Reported measurements

By experiment, one obtains for La (P63/mmc) a transverse speed of sound of 1.5 km/s. Measurements on Fe (Im-3m, polycrystal, 300 K) yield a transverse speed of sound of 3.1 km/s.